Table 5. Band gap of some solids
Material	Eg (eV)
ZnSe0.91Te0.09	2.42
Zn3V2TeO10	2.96